With a band gap of around 6.05 eV, Na2Ca2(CO3)3 is an insulator.

What is the band gap of LiC12? It has none, as it is a metal.